Rb2TeCl6
Gap: 2.38 eV

FeOCl
Gap: 1.9 eV

ThNCl
Gap: 3.79 eV

Ag5P(S2Cl)2
Gap: 2.71 eV